How wide is the band gap in Li0.062Ni0.938O? It's 3.89 eV.

Lithium orthophosphate is an insulator with a band gap of 8.0 eV.